The gap is 2.2 eV in zinc selenogallate, against 1.1 eV in gallium sesquitelluride (Ga2Te3). Na2Ga2SnS6 possesses a gap of 2.29 eV. For Ni3Ga, the gap is zero. MnGa4 has no gap: it is a metal. Another example is strontium gallate, with a gap of about 4.7 eV.